Values from experiment

Ti4Co2O (Fd-3m, eta-carbide (filled Ti2Ni type), 160 K) was studied experimentally, and its unit cell equals a = 11.26 Å.

As measured, Sr2NiMoO6 (I4/m) is found to have a unit cell of a = 5.54 Å, c = 7.89 Å.